The bandgap is 2.6 eV in V2PbO6, against 1.48 eV in Pb9Sb22S42. PbO (tetragonal) is a semiconductor with a bandgap of about 1.9 eV. What is the bandgap of CuPb13Sb7S24? It is approximately 1.44 eV.